InPd has a bandgap of 0 eV. It is a metal.

PdSc is a metal, with no bandgap.

For SrPd2P2, the bandgap is zero.

Ca3Pd4Bi8 has no bandgap: it is a metal.

ErPdSb possesses a bandgap of around 0.28 eV.

What is the bandgap of Pb2Pd? It has none, as it is a metal.

What is the bandgap of Pd3P? It has none, as it is a metal.

Te2Pd is metallic, so its bandgap is 0 eV.

YPd3 is metallic, so its bandgap is 0 eV.

PdSe's bandgap is 0.2 eV.